Cu6Si6O24H12 is characterized by a gap of 3.8 eV.

CH4N2O is an insulator. Its gap is about 6.18 eV.

The accepted value for the gap of Ba1.8H2.6I is approximately 3.1 eV.

What is the gap of C26H16? It is approximately 1.4 eV.

RbH3(SeO3)2 is characterized by a gap of around 4.84 eV.

Going from Cu(OH)Cl to H2, the gap rises from 2.4 eV to 15.0 eV.

Y3Os4Ge13 is a metal, with no gap.

The gap is 3.17 eV in Na2In2GeS6, against 2.22 eV in BGGSe (BaGa2GeSe6).